The forbidden gap is 3.5 eV for ScBr3, 1.8 eV for Cs2TiBr6, 3.6 eV for HgBr2, 2.52 eV for Cs3Bi1.6Sb0.4Br9, 2.33 eV for Pb3.0SBr2.6I1.5 and 5.35 eV for LaOBr.